Experimental results

- GaN (F-43m, film): Young's modulus (measured) 293 GPa
- Ta0.33Fe0.45Al0.22 (P63/mmc): Young's modulus (measured) 297 GPa